Bandgap
- InOOH: 3.7 eV
- Ta2O5: 4.0 eV
- LaMnPO: 1.0 eV
- Cs2O: 2.0 eV
- BaZn(SeO3)2: 3.8 eV
- LiCoPO4: 4.6 eV
- Ni3TeO6: 2.6 eV
- C4H10N2O4: 5.1 eV
- KSr4B3O9: 3.91 eV
- UO3: 2.3 eV